Cd0.9Zn0.1Te's band gap is 1.57 eV.

The band gap of AgZnPS4 is approximately 2.76 eV.

What is the band gap of lithium zinc nitride (LiZnN)? It is approximately 1.98 eV.

Zinc silicon diarsenide (ZnSiAs2) has a 1.7 eV band gap.

Zinc metatitanate (ZnTiO3) exhibits a band gap of about 3.1 eV.

Another example is Sr2Ni0.2Zn0.8TeO6, with a band gap of approximately 4.05 eV.

The conduction band of Zn3(PS4)2 lies 3.3 eV above its valence band.

How wide is the band gap in Li2ZnSiS4? It's 3.9 eV.

With a band gap of approximately 2.35 eV, Eu2ZnGe2S6O is a semiconductor.

Na2ZnSe2 exhibits a band gap of about 2.9 eV.